| Material | Eg (eV) |
|---|---|
| CuAlBr2Cl2 | 4.39 |
| Gd3Ga3Al2O12 | 5.96 |
| Lu3Al5O12 | 7.0 |
| Y3Al5O12 | 6.5 |